| compound | value [°C], experimental |
|---|---|
| BaTiO3 (R3m): Temperature at which rhombohedral ferroelectric order gives way to orthorhombic on heating, with 3% of Ti replaced by Sn (-64 °C undoped) | -14 |
| BaTiO3 (R3m): Temperature at which rhombohedral ferroelectric order gives way to orthorhombic on heating, with 5% of Ti replaced by Sn (-64 °C undoped) | 8 |
| CsP(HO2)2 (P21/m): Temperature of the monoclinic-to-cubic superprotonic (order-disorder) transition with 75% of the Cs in CsH2PO4 replaced by Rb, up from 227.6 °C without Rb | 256.1 |
| BaTiO3 (R3m): Ferroelectric Curie temperature with 9% of Ti replaced by Sn, where the transitions from the rhombohedral ground state to cubic merge into one dielectric anomaly (Curie point 130 °C undoped) | 57 |
| VO2 (P42/mnm, film, 14 nm): Metal-insulator (rutile to monoclinic, V-V dimerisation) transition temperature of a 14 nm film almost fully strained in tension in the (110) plane by TiO2 (misfit +3.5% along [001], +0.85% along [1-10]); bulk VO2 transforms near 68 °C | 74.8 |